Table 2. Band gap of some solids
Material	Eg (eV)
NaInS2	2.3
NaAu(IO3)4	2.6